CeCoIn5 is a metal, with no band gap.

The conduction band of Co(SbO3)2 lies 1.82 eV above its valence band.